The band gap in Pb2Se2O7 amounts to 3.49 eV.

With a band gap of approximately 2.1 eV, C4H19Cs19Hg7N4Se19 is a semiconductor.

CdLa2O2Se2 possesses a band gap of around 3.3 eV.

Zn0.59Be0.41Se is known to have a band gap of approximately 3.64 eV.

It takes approximately 2.63 eV to lift an electron across the band gap of CsZnErSe3.

It takes around 2.16 eV to lift an electron across the band gap of Ba4Ga4SnSe12.

It takes approximately 2.62 eV to lift an electron across the band gap of BaIn2Se4.

What is the band gap of Cu3SbSe3? It is around 0.95 eV.

CsAgPSe3 is characterized by a band gap of 2.55 eV.

Another example is RbAgSe4, with a band gap of 1.58 eV.